Rh3Bi14 is a metallic conductor, and has no forbidden gap.

Rh2O3 (I) has a forbidden gap of 1.4 eV.

Ce2Ge5Rh3 has no forbidden gap: it is a metal.

BiRhO3 possesses a forbidden gap of 1.3 eV.

Metallic rhodium has a forbidden gap of 0 eV. It is a metal.

RhAsSb is a narrow-gap material whose forbidden gap is 0.4 eV.

What is the forbidden gap of Cr3Rh? It has none, as it is a metal.

URh2Ge2 is a metal, with no forbidden gap.

LaRh2 is a metallic conductor, and has no forbidden gap.

Rh4Sc5Si10 has no forbidden gap: it is a metal.